Reported measurements

MnNi (P4/mmm) by measurement -> magnetic order antiferromagnetic
Y2Co7B3 (P6/mmm, at 4.2 K, by magnetic measurements) by measurement -> magnetic order ferromagnetic
EuFe2As1.62P0.38 (I4/mmm, tetragonal ThCr2Si2-type, 2 K) by measurement -> magnetic order ferromagnetic
TbRu4P12 (Im-3, of the Tb moments, at 4.2 K, by magnetic susceptibility and magnetisation, on a polycrystal, for Tb) by measurement -> magnetic order antiferromagnetic
NdVO4 (I41/amd, of the Nd moments, in a canted G-type pattern, by neutron diffraction, for Nd) by measurement -> magnetic order antiferromagnetic
Ru2SnU2 (P4/mbm, at a low temperature, by specific heat) by measurement -> magnetic order none
YbMn2Ge2 (I4/mmm, of the Mn moments, in a canted pattern, at 10 K, by neutron diffraction, on a powder, for Mn) by measurement -> magnetic order antiferromagnetic
Ce2Ge5Rh3 (Ibam, in a pattern that keeps the crystal's unit cell, at 1.6 K, by neutron diffraction, on a polycrystal) by measurement -> magnetic order antiferromagnetic
AuCu4Gd (F-43m, from resistivity and thermoelectric power, at low temperature) by measurement -> magnetic order antiferromagnetic
Er2Rh3Si (R-3m, at 2 K, by magnetic susceptibility and magnetisation, on a polycrystal) by measurement -> magnetic order ferromagnetic
Ca3MnNiO6 (R-3c, down to 2 K, by heat capacity and susceptibility, on a polycrystal) by measurement -> magnetic order antiferromagnetic
CoV2O4 (Fd-3m, cubic spinel) by measurement -> magnetic order ferrimagnetic
NdRu4P12 (Im-3, at low temperature) by measurement -> magnetic order ferromagnetic
KFeF4 (Pmn21, by neutron diffraction, on a single crystal, at low temperature) by measurement -> magnetic order antiferromagnetic
BaMn2V2O8 (I41/acd, of the Mn moments, at low temperature, for Mn) by measurement -> magnetic order antiferromagnetic
FFeLiO4S (P-1, in a pattern analogous to G type, at 2 K, by neutron diffraction, on a powder) by measurement -> magnetic order antiferromagnetic